Reported measurements

[experimental] Fe4.95Ga1.05 (Im-3m): elastic constant C12 = 143.6 GPa
[experimental] TmZn (Pm-3m, at 300 K): elastic constant C12 = 55.2 GPa
[experimental] PbMoO4 (I41/a): elastic constant C12 = 68 GPa
[experimental] Mn2SiO4 (Pnma, 295 K): elastic constant C12 = 95.3 GPa
[experimental] BaF2 (Fm-3m): elastic constant C12 = 40 GPa
[experimental] MgO (Fm-3m, rocksalt (cubic periclase), 300 K): elastic constant C12 = 99.6 GPa
[experimental] KLiSO4 (P63, at room temperature, by ultrasonic measurement, on a single crystal): elastic constant C12 = 28.7 GPa
[experimental] Y3Fe5O12 (Ia-3d, 293 K): elastic constant C12 = 114.8 GPa